The bandgap of LiCdP (1.3 eV) is narrower than that of Sr2CdTeO6 (3.8 eV). Cd2P3Cl and Zn0.97Cd0.03Se have bandgaps of 1.87 and 2.66 eV, respectively. Cd0.277Hg0.723Te is known to have a bandgap of 0.2 eV. The bandgap in AgCd2GaSe4 amounts to around 1.7 eV.